Table 9. Band gap of some solids
Material	Eg (eV)
NaLa(WO4)2	4.07
LaS	0
La2Sn2O7	4.5
LaH3	1.87
LaGe	0
LaYbS3	1.6
LaPt2Ge2	0
LaRh3B	0
Sr0.95La0.05TiO3	3.02
LaCo9Si4	0